The bandgap is 1.0 eV for KAg3Se2, 0 eV for CuRh2Se4, 2.3 eV for Mg(ScSe2)2, 0.25 eV for Bi2TeSe2, 1.31 eV for Cu2.09Zn1.06Ge0.95Se4 and 1.2 eV for InCuSeS.